The band gap is 12.65 eV for LiCaAlF₆, 3.94 eV for Ca₃Ti₂O₇, 2.0 eV for CaNbO₂N and 1.3 eV for LiCdP.